Zr₃Au is a metal, with no energy gap.

Li₂ZrTeO₆'s energy gap is 4.06 eV.

BaZrS₃ is a semiconductor. Its energy gap is around 1.81 eV.

Zr₃N₄ (I-43d)'s energy gap is 1.6 eV.

How wide is the energy gap in Ba₃Zr₂S₇? It's 1.28 eV.

For ZrSiO₄, the energy gap is 6.5 eV.